The bandgap of CsSnBr₂Cl is 2.1 eV. With a bandgap of 3.1 eV, CsHgNCl₂O₃ is a wide-gap material. Another example is Ca₂FeClO₃, with a bandgap of 2.19 eV. With a bandgap of 1.44 eV, CuBiSCl₂ is a semiconductor. Cs2SnCl4.25Br1.75 is a wide-gap material. Its bandgap is approximately 3.77 eV. LaCl₃ is known to have a bandgap of 7.0 eV.